Ti2AlC is metallic, so its energy gap is 0 eV.

Gd2Ti2S2O5 (Eg = 1.88 eV) is a semiconductor.

Ti2SC is metallic, so its energy gap is 0 eV.

It takes 3.17 eV to lift an electron across the energy gap of Ti0.995Cu0.005O2.